Experimental results

## Ag (Fm-3m)
Experimental results
positron lifetime: 131 ps

## HgTe (F-43m)
Experimental results
positron lifetime: 274 ps

## Tl (P63/mmc)
Experimental results
positron lifetime: 226 ps

## AlN (P63mc, roughly, at a low temperature, by positron annihilation spectroscopy, on a bulk crystal)
Experimental results
positron lifetime: 155 ps